{"formula": "NpB3O8 (Pca21, 100 K)", "source": "measured", "unit cell": "a = 11.87 Å, b = 9.2 Å, c = 5.62 Å, 12.8 Å³ per atom"}
{"formula": "AgAsS16F6 (C2/c)", "source": "measured", "unit cell": "21.8 Å³ per atom"}
{"formula": "Sr2InPd2 (C2/c)", "source": "measured", "unit cell": "a = 10.49 Å, b = 6.04 Å, c = 8.31 Å"}
{"formula": "Ba3AlSe4Cl (Pnma, 296 K)", "source": "measured", "unit cell": "a = 12.65 Å, b = 9.87 Å, c = 8.75 Å, 30.3 Å³ per atom"}
{"formula": "HgCu2SnTe4 (I-42m)", "source": "measured", "unit cell": "a = 6.19 Å"}
{"formula": "C16H8F6O6S2 (P-1, 100 K)", "source": "measured", "unit cell": "a = 5.8 Å, b = 8.59 Å, c = 9.71 Å"}
{"formula": "GaN (F-43m, film)", "source": "measured", "unit cell": "a = 4.5 Å"}
{"formula": "NdMnSi (P4/nmm)", "source": "measured", "unit cell": "c = 7.28 Å"}
{"formula": "La1.5Ba0.5NiO4 (I4/mmm)", "source": "measured", "unit cell": "a = 3.84 Å, c = 12.86 Å"}
{"formula": "Ca2MgP2(H2O5)2 (P-1)", "source": "measured", "unit cell": "a = 5.73 Å, b = 6.78 Å, c = 5.44 Å"}
{"formula": "H3CN2O (C2/c, 295 K)", "source": "measured", "unit cell": "8.7 Å³ per atom"}
{"formula": "KH6C3NO5 (P21/c, 100 K)", "source": "measured", "unit cell": "10.0 Å³ per atom"}